| Crystal | Bandgap (eV) |
|---|---|
| KBiFe2O5 | 1.6 |
| BiB2O4F | 4.43 |